Band gap
- NbAs: 0 eV
- YbNbO4: 4.9 eV